Reported measurements

- KY2CuS4 (Cmcm): unit cell (lab-measured) a = 3.95 Å, b = 13.35 Å, c = 13.67 Å, 22.5 Å³ per atom
- H8SN2O4 (Pnma): unit cell (lab-measured) a = 7.76 Å, b = 5.97 Å, c = 10.6 Å, 8.2 Å³ per atom
- Ag3BO3 (R-3c): unit cell (lab-measured) a = 9.88 Å, c = 13.51 Å, 13.6 Å³ per atom
- HfGe2Rh (Pbam): unit cell (lab-measured) a = 9.31 Å, b = 10.46 Å, c = 8.05 Å, 16.3 Å³ per atom